AlAu4 is a metal ($E_g$ = 0 eV). TaAl3 is a metal, with no energy gap. AlTh2 is metallic, so its energy gap is 0 eV. What is the energy gap of FeGa2.634Al0.366? It is 0.4 eV.